CsInSn₂S₆
Band gap: 2.47 eV

Tl₂Sn(AsS₃)₂
Band gap: 1.68 eV

Nb₂SnO₆
Band gap: 2.3 eV

Ag₂BaSnSe₄
Band gap: 1.42 eV

SnSe0.9Te0.1
Band gap: 0.76 eV

Cu₃NaSn₂O₆
Band gap: 2.2 eV